Reported measurements

| compound | value [% of film volume], lab-measured |
|---|---|
| LaGaO3 (Pnma, film, 295 K): Share of a LaGaO3 film under 0.5% biaxial tensile strain on SrTiO3(001) that has the a-a-c+ octahedral rotation pattern, with the in-phase rotation axis (the long Pbnm axis) normal to the film plane; the other 6% has that axis in the plane | 94 |